ThGa₄Co is a metal, with no band gap.

Li0.6Ag0.4GaS2 is a wide-gap material with a band gap of around 3.4 eV.

The conduction band of In₃GaAs₄ lies about 0.57 eV above its valence band.

The band gap in BaGa₂SnSe₆ amounts to 1.95 eV.

$E_g$(Ag0.5Ga0.5Ge0.5Se2) = 1.86 eV.

Ni₂MnGa is a metallic conductor, and has no band gap.

The band gap is 5.6 eV in lithium gallium oxide (LiGaO₂), against 2.44 eV in Tb₄GaSbS₉.

LiGa₂Rh has no band gap: it is a metal.

The band gap of LiGaGe₂Se₆ is 2.64 eV.